Calcium difluoride (CaF2) is known to have a band gap of 12.0 eV. Eg(Ca2NiOsO6) = 0.33 eV. Ca3Al2Ge3O12 is an insulator with a band gap of 6.0 eV. CaMnGe2O6 (Eg = 3.44 eV) is a wide-gap material.